Some typical values of the band gap are 3.72 eV for Ag2SeO3, 2.69 eV for PbVO2(SeO3)F, 2.27 eV for Bi2Zr2O7 and 3.65 eV for Lu0.5Nd0.5VO4.